The conduction band of FeGa2.724Al0.276 lies 0.42 eV above its valence band. In2FeS3.6Se0.4's bandgap is approximately 1.33 eV. With a bandgap of about 0.5 eV, LuFe2O4 is a semiconductor. FeAsSe is known to have a bandgap of 0.6 eV.